Experimental results

| formula | unit cell, measured |
|---|---|
| CrFeCoO4 (Fd-3m) | a = 8.364 Å |
| Pr0.9Ca0.1MnO3 (Pnma, orthorhombic perovskite, Pbnm setting, 160 K) | a = 5.432 Å, b = 5.585 Å, c = 7.606 Å |
| RbNpS2O8 (P21/c, 296 K) | 14.26 Å³ per atom |
| Cs3Bi2Cl9 (Pnma, 294.2 K) | a = 18.651 Å |
| La2Rh3Ga (R-3m, polycrystal) | c = 12.146 Å |
| H10PbC4Br4N4 (P-1, 293 K) | 15.75 Å³ per atom |
| Mn2Cu5P4H2O18 (P-1) | 10.56 Å³ per atom |
| AgAu (Fm-3m) | a = 4.088 Å |
| LiUN2 (I41/amd) | a = 4.391 Å, c = 11.044 Å, 13.31 Å³ per atom |
| NaH3O2 (Pbca, 298.15 K) | a = 6.213 Å |
| GdMn2Si2 (I4/mmm, powder) | a = 3.948 Å, c = 10.468 Å |
| CoFeMnGa (F-43m, powder) | a = 5.81 Å |
| KAgPSe3 (P21/c, 296 K) | a = 8.528 Å, b = 11.251 Å, c = 20.975 Å |
| Li2TeMoO6 (P21/c, 293 K) | 12.17 Å³ per atom |
| Na2ZrSiO5 (P21/c) | 12.52 Å³ per atom |
| In2Se3 (R-3m) | a = 4.05 Å, c = 29.41 Å, 27.85 Å³ per atom |
| LiLuS2 (R-3m) | a = 3.813 Å, c = 18.41 Å |
| Ta5P3 (Pnma) | a = 25.321 Å, b = 3.401 Å, c = 11.461 Å, 15.42 Å³ per atom |
| K3EuV2O8 (P21/m) | 15.62 Å³ per atom |
| Ba2ScTaO6 (Fm-3m, powder) | a = 8.226 Å |
| LaCoO3 (R-3c, nanostructure) | a = 5.442 Å, c = 13.106 Å |
| TlSb5S8 (Pc) | 25.42 Å³ per atom |
| GdZnPO (R-3m) | c = 30.548 Å |
| Na3VS4 (P-421c, tetragonal Na3[VS4], 293 K) | a = 13.502 Å, c = 7.95 Å |
| Sm2Ga9NiGe2 (P4/nmm, 298 K) | a = 5.908 Å, c = 14.919 Å, 18.60 Å³ per atom |
| K3UF7 (I41/a) | a = 9.22 Å, c = 18.34 Å, 17.72 Å³ per atom |
| K2Na2Gd4Nb2O13 (C2/c, 294 K) | 14.74 Å³ per atom |
| HgBr (I4/mmm) | a = 4.66 Å, c = 11.12 Å, 30.18 Å³ per atom |
| C24H24F6PS16 (P-1, 298 K) | 12.77 Å³ per atom |
| TiH2 (I4/mmm, 80 K) | a = 3.2 Å, c = 4.27 Å |
| C4H8N2O3 (P21, 90 K) | a = 5.062 Å, b = 6.7 Å, c = 8.054 Å |
| NaAlSi2O6 (C2/c, 250 K) | 10.04 Å³ per atom |